Take the gap of AgGaGeS4 to be approximately 2.8 eV.

Ag5SbS4 is a semiconductor whose gap is about 1.6 eV.

Another example is Ba2BiInS5, with a gap of 1.55 eV.

The conduction band of Cs2SnS14 lies 2.44 eV above its valence band.

SrCuSF possesses a gap of approximately 3.1 eV.

Cd4SiS6 has a 2.75 eV gap.

Eg(SrTb2S4) = 2.88 eV.

The gap in Zn3GaInS6 amounts to 3.26 eV.

The gap of Ag1.5Cu1.5PS4 (2.37 eV) is narrower than that of Tl3TaS4 (2.6 eV).